Experimental results

Mn2O3 (Pbca) by measurement -> unit cell a = 9.405 Å, b = 9.423 Å, c = 9.416 Å, 10.43 Å³ per atom
Sc2Sb (P4/nmm, 293 K) by measurement -> unit cell a = 4.211 Å, c = 7.814 Å, 23.09 Å³ per atom